Experimental results

Q: What unit cell has been measured for EuZn2As2 (P-3m1, powder, trigonal, 300 K)?
A: a = 4.21 Å, c = 7.18 Å.

Task: give the experimental result for Mn0.7Fe0.3NiGe (P63/mmc, 300 K).
Answer: unit cell a = 4.07 Å, c = 5.27 Å

Q: What unit cell has been measured for RbCr(SO4)2 (P-3, powder, 298 K)?
A: a = 4.79 Å, c = 8.37 Å.

Q: What unit cell has been measured for Bi2B3HO8 (Pbca, 293 K)?
A: a = 6.03 Å, b = 11.36 Å, c = 19.35 Å, 11.8 Å³ per atom.

Q: What unit cell has been measured for Ba13Si6Sn8As22 (I-42m, 296 K)?
A: a = 14.49 Å, c = 13.55 Å, 29.0 Å³ per atom.

Task: give the experimental result for (Ta0.25Ti0.75)3Al0.77C2 (P63/mmc).
Answer: unit cell a = 3.1 Å, c = 18.59 Å

Task: give the experimental result for C5H3ClNO2 (P-1, 200 K).
Answer: unit cell 12.1 Å³ per atom

Task: give the experimental result for ZnGa2O3.78N0.22 (Fd-3m).
Answer: unit cell a = 8.34 Å

Q: What unit cell has been measured for Ca3.23Gd0.77Bi3 (I-43d, cubic anti-Th3P4, 200 K)?
A: a = 9.58 Å.

Q: What unit cell has been measured for LaRh4Sb9Sn3 (Im-3, filled skutterudite, 300 K)?
A: a = 9.27 Å.

Task: give the experimental result for SrCuN (Pnma).
Answer: unit cell a = 9.04 Å, b = 13.23 Å, c = 5.39 Å, 17.9 Å³ per atom

Task: give the experimental result for Pb0.985In0.015Te (Fm-3m, nanostructure).
Answer: unit cell a = 6.42 Å